{"formula": "Ba2Mn3Sb2O2 (I4/mmm, tetragonal layered 2322-type, 6 K)", "source": "measured", "unit cell": "c = 20.78 Å"}
{"formula": "Sr3Ir2O7 (Ccce)", "source": "measured", "unit cell": "c = 5.521 Å"}
{"formula": "Fe3C (Pnma, 60 K)", "source": "measured", "unit cell": "a = 5.084 Å, b = 6.738 Å, c = 4.514 Å, 9.66 Å³ per atom"}
{"formula": "Gd0.8Y0.2Ni3 (R-3m)", "source": "measured", "unit cell": "a = 4.996 Å, c = 24.56 Å"}
{"formula": "NaH3C3N3O3Cl (P63/mmc, powder)", "source": "measured", "unit cell": "a = 7.681 Å, c = 6.366 Å"}
{"formula": "Na3Li3Fe2F12 (Ia-3d)", "source": "measured", "unit cell": "a = 12.393 Å, 11.90 Å³ per atom"}
{"formula": "AgO (P21/c)", "source": "measured", "unit cell": "13.25 Å³ per atom"}
{"formula": "K2Cu2S3O12 (P212121, 293 K)", "source": "measured", "unit cell": "a = 4.811 Å, b = 11.918 Å, c = 18.675 Å, 14.09 Å³ per atom"}
{"formula": "LuMn6Sn6 (P6/mmm, powder)", "source": "measured", "unit cell": "a = 5.508 Å, c = 8.989 Å"}
{"formula": "NaBeSi3O8 (Pnma)", "source": "measured", "unit cell": "a = 12.74 Å, b = 13.63 Å, c = 7.33 Å, 12.24 Å³ per atom"}
{"formula": "C36H32O4 (P-1, 293 K)", "source": "measured", "unit cell": "a = 8.496 Å, b = 9.22 Å, c = 10.151 Å"}
{"formula": "K2AuSb (Cmcm, powder)", "source": "measured", "unit cell": "a = 10.459 Å"}
{"formula": "Te4As2SO2F12 (P21/c)", "source": "measured", "unit cell": "18.50 Å³ per atom"}
{"formula": "Ti0.82Cr0.18C0.953 (Fm-3m)", "source": "measured", "unit cell": "a = 4.287 Å"}
{"formula": "BaFeO3 (Pm-3m, powder, cubic perovskite)", "source": "measured", "unit cell": "a = 3.97 Å"}
{"formula": "NbAlO4 (C2/m, powder)", "source": "measured", "unit cell": "a = 12.156 Å, b = 3.735 Å, c = 6.489 Å"}
{"formula": "YB2Ru3 (P6/mmm, powder, 295 K)", "source": "measured", "unit cell": "a = 5.483 Å, c = 3.022 Å"}
{"formula": "H6C3S2N (C2/m, 298 K)", "source": "measured", "unit cell": "11.78 Å³ per atom"}
{"formula": "NaH4IO2 (P-1, 100 K)", "source": "measured", "unit cell": "15.19 Å³ per atom"}
{"formula": "Dy4Ga12Fe (Im-3m, 298 K)", "source": "measured", "unit cell": "a = 8.535 Å, 18.29 Å³ per atom"}
{"formula": "Al0.64In0.36N (P63mc, film)", "source": "measured", "unit cell": "a = 3.26 Å"}
{"formula": "Lu4Zn5Ge6 (Cmc21)", "source": "measured", "unit cell": "a = 4.179 Å, b = 18.368 Å, c = 15.05 Å"}
{"formula": "PrSi2Os2 (I4/mmm)", "source": "measured", "unit cell": "a = 4.168 Å, c = 9.901 Å, 17.20 Å³ per atom"}
{"formula": "Cr2Se3 (R-3)", "source": "measured", "unit cell": "a = 6.25 Å, c = 17.28 Å, 19.49 Å³ per atom"}
{"formula": "BN (P63/mmc)", "source": "measured", "unit cell": "c = 6.67 Å"}
{"formula": "CeVGe3 (P63/mmc, polycrystal)", "source": "measured", "unit cell": "a = 6.231 Å, c = 5.673 Å"}
{"formula": "ZrVP (Pnma)", "source": "measured", "unit cell": "a = 6.602 Å, b = 3.538 Å, c = 7.908 Å, 15.39 Å³ per atom"}
{"formula": "Ba3Gd2P4S16 (Pbcn, 293 K)", "source": "measured", "unit cell": "a = 19.127 Å, b = 10.28 Å, c = 12.648 Å, 24.87 Å³ per atom"}
{"formula": "In4Au9 (P-43m)", "source": "measured", "unit cell": "a = 9.843 Å, 18.34 Å³ per atom"}
{"formula": "Er2V2O7 (Fd-3m)", "source": "measured", "unit cell": "a = 9.992 Å"}
{"formula": "RbInSe2O6 (Pnma, 200 K)", "source": "measured", "unit cell": "a = 15.842 Å, b = 5.559 Å, c = 7.616 Å, 16.77 Å³ per atom"}
{"formula": "NaAlSi2O6 (C2/c, 175 K)", "source": "measured", "unit cell": "10.03 Å³ per atom"}